What is the band gap of Zn3P2? It is approximately 1.5 eV.

It takes 0.62 eV to lift an electron across the band gap of Ge30P16Te8.

E_g(MgSiP2) = 2.03 eV.

LaNi2P2 is a metal (E_g = 0 eV).

Going from PdPAs to ScPO4, the band gap rises from 0.45 eV to 7.2 eV.

For Pd3P, the band gap is zero.

For Mo4P3, the band gap is zero.

For Cd3PCl3, the band gap is 2.7 eV.

Th3P4 is a narrow-gap material. Its band gap is around 0.43 eV.